The band gap is 2.7 eV for GaFeO3, 3.66 eV for Sr2ZnO2Cl2, 8.12 eV for NH4Be2BO3F2 and 2.05 eV for AgIn0.95Sn0.05O2.